Measured properties

Measurements on LuN (Fm-3m, optical absorption edge) yield a smallest direct gap of 1.6 eV.
By experiment, one obtains for Ge0.99Sn0.01 (Fd-3m, 327 nm, spectroscopic ellipsometry) a smallest direct gap of 0.8 eV.
By experiment, one obtains for SrDyCuSe3 (Pnma, powder, optical absorption) a smallest direct gap of 2.1 eV.
By experiment, one obtains for Ge0.25Sn0.75S (Pnma, nanostructure, diffuse reflectance) a smallest direct gap of 1.3 eV.
Measurements on SrHoCuSe3 (Pnma, powder, optical absorption) yield a smallest direct gap of 2.2 eV.